The accepted value for the band gap of BaV₂SeO₈ is about 2.13 eV. For CuInGeSe₄, the band gap is approximately 1.26 eV. Take the band gap of Tl₄SiSe₄ to be 1.7 eV. Consider GeSe₂, which has a band gap of approximately 2.5 eV. Ga0.6In1.4Se3 is known to have a band gap of 2.09 eV. Take the band gap of TlSbSe₂ to be approximately 0.82 eV. PrMo₆Se₈ is a metal, with no band gap. The band gap of Al₂Se₃ is 3.1 eV. $E_g$(Cd₅Te₄Se) = 1.43 eV. $E_g$(CuGaS0.5Se1.5) = 1.87 eV.